{"formula": "Ti2O3 (R-3c, 1873 K): Solubility limit of Al2O3 in Ti2O3 (equal to the percentage of Ti atoms replaced by Al), in equilibrium with Al2O3-rich corundum at 1600 degC and an oxygen pressure of order 1e-16 atm", "source": "experimental", "value [mol% Al2O3]": 5.07}